La₃GaS₅O
Band gap: 2.3 eV

(Al0.17Ga0.83)2O3
Band gap: 4.98 eV

Ga₂O₃ (β)
Band gap: 4.85 eV

In0.82Ga0.18As
Band gap: 0.54 eV

LiGa₂Ir
Band gap: 0 eV

GaTe
Band gap: 1.66 eV

UGa₃
Band gap: 0 eV

SrGa₂S₄
Band gap: 4.4 eV

Ga0.6In1.4Se3
Band gap: 2.09 eV

KGaGeSe₄
Band gap: 2.32 eV